Table 3. Energy gap of some solids
Material	$E_g$ (eV)
InSb2S4Cl	1.8
RuSb2	0.3
SbSI	1.84
Ca2Sb2O7	4.02